| Material | E_g (eV) |
|---|---|
| Mg0.27Zn0.73O | 3.92 |
| niobium dioxyfluoride | 3.2 |
| Cs4HgSe4HO0.5 | 1.7 |
| lithium metaborate | 7.56 |
| BaNbO2N | 1.7 |
| potassium hexatitanate | 3.5 |